InTl is a metal ($E_g$ = 0 eV). InHg is metallic, so its band gap is 0 eV. In0.99Ga0.01As is a narrow-gap material with a band gap of 0.41 eV. In(OH)3 is known to have a band gap of about 5.15 eV. Sr2TaInO6 ($E_g$ = 3.84 eV) is a wide-gap material. CaAuIn2 has a band gap of 0 eV. It is a metal. In2S3 ($E_g$ = 2.0 eV) is a semiconductor. CuInS2's band gap is approximately 1.53 eV. Ga1.2In0.8O3 has a band gap of 3.82 eV. Eu3InP3 is characterized by a band gap of about 0.5 eV.